As measured, CaFeO3 (Pnma, powder, 300 K) is found to have a unit cell of a = 5.35 Å, b = 7.54 Å, c = 5.33 Å.
As measured, Sr3MgSi2O8 (P21/c, powder, monoclinic P21/a) is found to have a unit cell of a = 13.872 Å, b = 5.457 Å, c = 9.452 Å.
As measured, SrSO4 (Pnma, powder) is found to have a unit cell of c = 6.87 Å.
As measured, Cs4Mg3F10 (Cmce, 293 K) is found to have a unit cell of a = 6.143 Å, b = 14.576 Å, c = 13.65 Å, 17.97 Å³ per atom.
As measured, Fe3.04Pd4.96 (P4/mmm) is found to have a unit cell of a = 3.853 Å, c = 3.747 Å.
As measured, Al4Bi2O9 (Pbam) is found to have a unit cell of a = 7.712 Å, b = 8.112 Å, c = 5.708 Å, 11.90 Å³ per atom.
PbWO4 (P21/c) was studied experimentally, and its unit cell equals a = 5.566 Å.
As measured, Ba2H3NO6 (P-62m) is found to have a unit cell of a = 6.907 Å, c = 3.803 Å.